NbNi₂Ga is a metallic conductor, and has no forbidden gap. Zn0.9Ga0.1N0.1O0.9 is characterized by a forbidden gap of around 2.82 eV. Going from NiGa₂S₄ to (Al0.17Ga0.83)2O3, the forbidden gap rises from 1.5 eV to 4.98 eV.